CuGe2P3
Band gap: 0.9 eV

InAs0.76P0.24
Band gap: 0.61 eV

NbP
Band gap: 0 eV

B6P
Band gap: 3.3 eV